For CdSnAs₂, Eg = 0.26 eV. GaAs has a forbidden gap of approximately 1.42 eV. ThNiAsN is a metal (Eg = 0 eV). As0.72P0.28 is a narrow-gap material whose forbidden gap is 0.17 eV. With a forbidden gap of about 1.82 eV, BAs is a semiconductor. SrPtAs has a forbidden gap of 0 eV. It is a metal. Ag₃AsS₃ is known to have a forbidden gap of 2.0 eV. NbAs₂ has a forbidden gap of 0 eV. It is a metal. AgAs₂La has a forbidden gap of 0 eV. It is a metal. La₄As₃ is a metallic conductor, and has no forbidden gap.